{"formula": "Ce2BiO2 (I4/mmm, film, 2 K): Field-induced saturation magnetisation per Ce (approximate) at 2 K of a Ce2BiO2 film compressed biaxially by about 1.2% in the (001) plane (a = 0.399 nm against 0.40369 nm in bulk); the authors saw no effect of substrate strain on the properties", "source": "experimental", "value [muB per Ce]": 1}